Experimental results

- Ni (Fm-3m): saturation moment per atom (lab-measured) 0.616 μB
- EuNi5As3 (Cmcm, orthorhombic LaCo5P3-type): saturation moment per atom (lab-measured) 0.82 μB
- Fe1.016Co0.976Al0.008 (Im-3m, 5 K): saturation moment per atom (lab-measured) 2.299 μB
- EuRu4Sb12 (Im-3, polycrystal, 2.1 K): saturation moment per atom (lab-measured) 0.3647 μB
- Ga2.82Ge0.18Fe (P42/mnm): saturation moment per atom (lab-measured) 0.028 μB
- Mn1.09Al0.91 (P4/mmm, 5 K): saturation moment per atom (lab-measured) 1.013 μB
- CeCoPO (P4/nmm, powder): saturation moment per atom (lab-measured) 0.1 μB
- HoNi4B (P6/mmm, polycrystal): saturation moment per atom (lab-measured) 1.25 μB
- MnSi0.6667Te2 (P-31c, in the basal plane, 5 K): saturation moment per atom (lab-measured) 0.4364 μB
- DyBeSi0.5O3.5 (P-421m, 2 K): saturation moment per atom (lab-measured) 0.8667 μB
- VP0.5O2.5 (C2/c, 2 K): saturation moment per atom (lab-measured) 0.0775 μB
- EuPd2 (Fd-3m, film, cubic Laves phase C15, 5 K): saturation moment per atom (lab-measured) 2.297 μB
- DyOCl (P4/nmm, tetragonal PbFCl-type, along a, 2 K): saturation moment per atom (lab-measured) 3.067 μB
- Mn2Sb (P4/nmm): saturation moment per atom (lab-measured) 0.58 μB
- Ga2.83Ge0.17Fe (P42/mnm): saturation moment per atom (lab-measured) 0.0225 μB
- CeGa2 (P6/mmm): saturation moment per atom (lab-measured) 0.4667 μB
- EuCd2As2 (P-3m1, trigonal layered, 4 K): saturation moment per atom (lab-measured) 1.4 μB
- CeSb (Fm-3m, field-aligned paramagnetic phase above the 1/3 plateau): saturation moment per atom (lab-measured) 1 μB
- EuFe1.5Ru0.5As2 (I4/mmm, 2 K): saturation moment per atom (lab-measured) 1.38 μB
- TbCo3B2 (Cmmm, polycrystal): saturation moment per atom (lab-measured) 1.288 μB
- GdMn6Sn6 (P6/mmm, 2 K): saturation moment per atom (lab-measured) 0.4385 μB
- LaCoAsO (P4/nmm, ceramic): saturation moment per atom (lab-measured) 0.115 μB
- Mn0.30Fe2.70O4 (Fd-3m, nanostructure, 5 K): saturation moment per atom (lab-measured) 0.5974 μB
- Fe2Hf0.6Ti0.4 (P63/mmc, hexagonal MgZn2-type Laves (C14), 5 K): saturation moment per atom (lab-measured) 0.8464 μB